Bandgap
- Sm2Ti2S2O5: 2.0 eV
- K2TiCu2S4: 2.04 eV
- SrLa2Ti3O10: 3.14 eV
- Ti3GeC2: 0 eV
- TiSnO3: 1.82 eV
- Ti0.9532V0.0468O2: 3.12 eV
- Gd2Ti2O7: 3.5 eV
- Ti75Nb25: 0 eV
- BaTiO3: 3.22 eV
- Bi2Ti2O7: 3.0 eV